Another example is copper indium sulfide (CuInS2), with a bandgap of 1.53 eV. How wide is the bandgap in Tl4SiS4? It's about 2.2 eV. With a bandgap of 1.58 eV, Mn2Ga2S5 is a semiconductor. The conduction band of AgTlS2 lies 1.1 eV above its valence band.